- Ti (P63/mmc): Temperature at which hcp (alpha) Ti transforms to bcc (beta) Ti on rapid heating (about 2600 K/s) at ambient pressure, uncertainty 7 K: value (lab-measured) 1166 K